formula & method & unit cell \\
\hline
LaLuO3 (P-3m1) & experiment & a = 3.75 Å \\